Some typical values of the band-gap energy are 2.24 eV for Cs3AuP2Se8, 0 eV for BaMo6Se8, 2.67 eV for CdGa2S2Se2, 2.19 eV for Tl2In2SeS3, 2.42 eV for ZnSe0.91Te0.09, 2.54 eV for CsHgGdSe3, 2.49 eV for Cs2CdGe3Se8, 2.35 eV for Cu3TaSe4, 1.1 eV for CuSbSe2 and 1.68 eV for Ag2In2SiSe6.